Experimental results

## CeMnSbO (P4/nmm, at about 2 K, by neutron diffraction, on a powder, for Mn)
Lab-measured results
ordered moment: 3.9 μB

## Cu2Te2Cl2O5 (P-4, for Cu, 1.5 K)
Lab-measured results
ordered moment: 0.67 μB

## Cr2TeO6 (P42/mnm, at 4.2 K, by neutron diffraction, for Cr)
Lab-measured results
ordered moment: 2.5 μB

## Fe3Pb4ClO8 (P4/mmm, at 10 K, by neutron diffraction, on a powder, for Fe)
Lab-measured results
ordered moment: 3.9 μB

## UPb3 (Pm-3m, polycrystal, for U, 4.2 K)
Lab-measured results
ordered moment: 1.7 μB

## TbCo2Si2 (I4/mmm, give or take 0.2, at 4.2 K, by neutron diffraction, on a powder, for Tb)
Lab-measured results
ordered moment: 8.9 μB

## HoFe11Mo (I4/mmm, for Fe, 6 K)
Lab-measured results
ordered moment: 2 μB

## TmNi2B2C (I4/mmm, powder, for Tm)
Lab-measured results
ordered moment: 3.8 μB

## Gd3BWO9 (P63, for Gd, along c, 0.4 K)
Lab-measured results
ordered moment: 6.8 μB

## FeTe2ClO5 (P21/c, roughly, the largest amplitude in an elliptical, modulated cycloid, at 6 K, by neutron diffraction, on a single crystal, for Fe)
Lab-measured results
ordered moment: 4 μB

## NdCo2P2 (I4/mmm, powder, for Nd, 2 K)
Lab-measured results
ordered moment: 2.8 μB

## Cu2Te2Cl0.54Br1.46O5 (P-4, for Cu, 2 K)
Lab-measured results
ordered moment: 0.58 μB